YbFe4P12 is metallic, so its bandgap is 0 eV.

The bandgap of SmFe4P12 is 0 eV, as it is metallic.

Na6Pb3(PS4)4 is a semiconductor whose bandgap is approximately 2.7 eV.

$E_g$(CsCuPSe3) = 2.44 eV.

SiP has a bandgap of approximately 1.71 eV.

The bandgap of Ni3P is 0 eV, as it is metallic.